Laboratory data

AgCSN (C2/c, 293 K) | measured | unit cell a = 8.792 Å, b = 7.998 Å, c = 8.207 Å
In2Co3S2 (R-3m, powder, 298 K) | measured | unit cell a = 5.313 Å, c = 13.652 Å
Gd2MnCoO6 (P21/c) | measured | unit cell a = 5.316 Å
C2HON2Cl (C2/c, 295 K) | measured | unit cell 13.65 Å³ per atom
CsCdSb (P4/nmm, 100 K) | measured | unit cell c = 8.89 Å
Ba3Fe2Br2O5 (I213) | measured | unit cell a = 10.004 Å, 20.86 Å³ per atom
Ba0.5Sr2.5V2O8 (R-3m) | measured | unit cell a = 5.65 Å, c = 20.279 Å
RbNaH6C6O7 (P-1, 300 K) | measured | unit cell 11.22 Å³ per atom
C8H7Cl2N3S (P-1, 113 K) | measured | unit cell 12.18 Å³ per atom
KAs4(NO2)3 (P6/mmm, 45 K) | measured | unit cell a = 5.242 Å, c = 9.486 Å
KCaAl2F9 (C2221) | measured | unit cell a = 7.152 Å, b = 12.343 Å, c = 22.679 Å, 12.83 Å³ per atom
Ni0.94Fe0.06O (Fm-3m, film) | measured | unit cell a = 4.171 Å
Hf2InC (P63/mmc, powder) | measured | unit cell a = 3.31 Å
RbF (Fm-3m, 298 K) | measured | unit cell a = 5.65 Å
CuC4N2H5S3 (P21/c, 293 K) | measured | unit cell 13.02 Å³ per atom
LiH3C3O3 (C2/m, 273 K) | measured | unit cell 9.07 Å³ per atom
PrScO3 (Pnma, orthorhombic perovskite, Pnma setting) | measured | unit cell a = 5.78 Å, b = 8.024 Å, c = 5.607 Å
P3H11N4O9 (P-1) | measured | unit cell 9.58 Å³ per atom
KCaPO4 (P-3m1, powder, trigonal low-pressure phase, 300 K) | measured | unit cell a = 5.499 Å, c = 7.57 Å
Cu2GeTe3 (Imm2, powder) | measured | unit cell a = 4.212 Å
ScCoSi (Pnma, powder) | measured | unit cell c = 6.929 Å
Er3CrS6 (Pnnm, 293 K) | measured | unit cell a = 13.192 Å, b = 15.819 Å, c = 3.733 Å, 19.48 Å³ per atom
SnSb (Fm-3m) | measured | unit cell a = 6.13 Å, 28.79 Å³ per atom
EuF3 (Pnma) | measured | unit cell a = 6.616 Å, b = 7.013 Å, c = 4.392 Å, 12.74 Å³ per atom